Table 9. Band gap of some solids
Material	$E_g$ (eV)
InSb	0.17
InSe	1.25
In2Te3	1.0
Al0.08In1.92Se3	1.8